| Crystal | Eg (eV) |
|---|---|
| CsAgTeS3 | 2.4 |
| HfS1.81Te0.19 | 0.88 |
| CdGa4Sb4Te | 0.8 |
| Pd5Te | 0 |
| Bi2Te3 | 0.15 |
| Zn3Ga2Te6 | 1.53 |